Some typical values of the band gap are 2.56 eV for Ag2CdSiS4 and 2.2 eV for La5Ti2AgS5O7.